MgF2
Bandgap: 12.2 eV

MgTi2(PO5)2
Bandgap: 3.37 eV

AgMg
Bandgap: 0 eV

MgCu2O3
Bandgap: 1.0 eV